Ho(FeGe)2 has a band gap of 0 eV. It is a metal.

The conduction band of HoNiSb lies around 0.15 eV above its valence band.

For Ho2Al3Si2, the band gap is zero.

Holmium (Ho) is a metal (E_g = 0 eV).